Sr₂IrO₄
Forbidden gap: 0.62 eV

SrTmCuS₃
Forbidden gap: 2.57 eV

Pb0.4Ca0.3Sr0.3MoO4
Forbidden gap: 3.4 eV

SrB₆
Forbidden gap: 1.0 eV

Li₂SrMn₂N₂
Forbidden gap: 0 eV

Sr₂CeIrO₆
Forbidden gap: 0.3 eV

Sr₂TiO₃F₂
Forbidden gap: 3.36 eV

Sr(ZnN)₂
Forbidden gap: 1.6 eV

SrPbO₃
Forbidden gap: 1.76 eV

SrCl₂
Forbidden gap: 7.5 eV